Laboratory data

## CsSmS2 (P63/mmc)
Measured results
unit cell: c = 16.01 Å

## HoBi (Fm-3m)
Measured results
unit cell: a = 6.23 Å, 30.2 Å³ per atom